Experimental results

compound, source, value [K]
"NiAs (P63/mmc, powder): Temperature of the nearly continuous displacive structural transition of NiAs, from the orthorhombic superstructure reported as Cmc21 (stable below) to the hexagonal P63/mmc NiAs type (stable above)", experimental, 335